Gap
- UAsSe: 0 eV
- CdSiAs2: 1.55 eV
- As0.72P0.28: 0.17 eV
- As2Se3: 2.1 eV
- MgSiAs2: 1.83 eV
- LiEuAsS3: 2.0 eV